Take the energy gap of EuCdGeSe₄ to be 2.25 eV.

Cr₂Ge₂Te₆ has a 0.6 eV energy gap.

NbPtGe has an energy gap of 0 eV. It is a metal.

It takes 2.29 eV to lift an electron across the energy gap of Pb₂GeS₄.